Experimental results

Ag (Fm-3m, fcc): stacking fault energy of fcc Ag metal, quoted from earlier experiment | experimental | value 22 mJ/m2